For PbSe0.5Te0.5, E_g = 0.3 eV.

Ga4Pb4GeS12 is a semiconductor whose bandgap is approximately 2.35 eV.

Lead magnoniobate (Pb3MgNb2O9) is known to have a bandgap of 3.41 eV.

The valence and conduction bands of RbPb2Nb3O10 are separated by around 2.6 eV.